Values from experiment

Task: give the experimental result for SmFeO3 (Pnma, powder, 301 K).
Answer: unit cell b = 7.707 Å

Task: give the experimental result for Eu2CdP2 (Cmc21, 200 K).
Answer: unit cell b = 16.35 Å